Take the band gap of CdSnSCl2 to be 2.87 eV.

The band gap in K2Cd3Te4 amounts to about 2.26 eV.

Cd0.9432Zn0.0568Te is a semiconductor whose band gap is 1.55 eV.

Consider ZnCd3O4, which has a band gap of around 2.8 eV.

Cd2NF has a 2.48 eV band gap.

Li4CdGe2S7 possesses a band gap of approximately 3.6 eV.